| Crystal | $E_g$ (eV) |
|---|---|
| Pb2.2Sn0.8O4 | 2.5 |
| Sr1.31Pb0.69GeSe4 | 1.65 |